Band gap
- Cu5Zn8: 0 eV
- Zn0.07Cd0.93S: 2.5 eV
- ZnO: 3.35 eV
- LiZnP: 2.04 eV
- Sr(ZnN)2: 1.6 eV
- Ba2ZnS3: 3.18 eV